What is the band gap of CsTaWO₆? It is about 3.5 eV.

Another example is Cs2NaLu0.995Ce0.005Br6, with a band gap of 6.46 eV.

For Cs2SnCl2.35Br3.65, Eg = 3.4 eV.

Cs2WO1.3Cl4.7 exhibits a band gap of 1.35 eV.

CsHgSbSe₃ is a semiconductor with a band gap of 1.65 eV.

CsPbBr2.4Cl0.6 exhibits a band gap of around 2.41 eV.

CsCu₂Br₃'s band gap is 3.89 eV.

The accepted value for the band gap of CsBe₂BO₃F₂ is about 8.23 eV.

CsInSn₂S₆ is a semiconductor with a band gap of about 2.47 eV.

Cesium auride (CsAu) has a band gap of about 2.5 eV.